The forbidden gap is 5.0 eV for Nd2Hf2O7, 4.59 eV for Ba2Cd(BO2)6, 2.7 eV for Sr2CaMoO6, 3.0 eV for Bi2Ti2O7, 5.6 eV for LaAlO3 and 3.3 eV for Bi0.5Na0.5TiO3.